Values from experiment

Task: give the experimental result for Mn1.15Ga (P4/mmm, for Mn).
Answer: ordered moment 2.45 μB

Q: What ordered moment has been measured for Lu2V2O7 (Fd-3m, powder, for V, 5 K)?
A: 0.95 μB.